Q: What unit cell has been measured for LaSi2 (I41/amd)?
A: a = 4.281 Å, c = 13.75 Å.

Task: give the experimental result for Er6Zn23 (Fm-3m).
Answer: unit cell a = 12.63 Å, 17.37 Å³ per atom

Task: give the experimental result for Zr0.701Ti0.299 (P6/mmm).
Answer: unit cell a = 4.933 Å, c = 3.046 Å

Task: give the experimental result for KCrF3 (C2/m).
Answer: unit cell 14.55 Å³ per atom